CsCu₂Br₃ possesses a band gap of about 3.89 eV. The band gap in Zn₂NBr amounts to about 3.28 eV. AgBr0.75I0.25 exhibits a band gap of 2.45 eV. With a band gap of 2.72 eV, CsPbBr0.9Cl2.1 is a semiconductor.